| Compound | E_g (eV) |
|---|---|
| RhSn2 | 0 |
| NpRh2Sn | 0 |
| Zr4Rh2O | 0 |
| Pr2Rh3Ge5 | 0 |
| BaRh2 | 0 |
| RhW | 0 |
| RhTe2 | 0 |
| Bi4Rh | 0 |
| RhSe2 | 0.6 |
| RhTh | 0 |